The band gap in Bi2Te1.6S1.4 amounts to 0.2 eV.

Bi₃Rh is a metal ($E_g$ = 0 eV).